For KCl, the energy gap is around 8.5 eV.

Eg(Cs2SnCl4.86Br1.14) = 4.03 eV.

RbZn2BO3Cl2 has a wider energy gap (6.26 eV) than Cs2SnCl5.11Br0.89 (4.42 eV).

RbCl's energy gap is approximately 8.29 eV.

BiOCl (Eg = 3.22 eV) is a wide-gap material.

Rb2TeCl6's energy gap is 2.38 eV.

Cs2HfCl6 is an insulator with an energy gap of 5.6 eV.

Y2Cl3 is a semiconductor whose energy gap is about 1.14 eV.

Cs4MnSb2Cl12 has a 2.98 eV energy gap.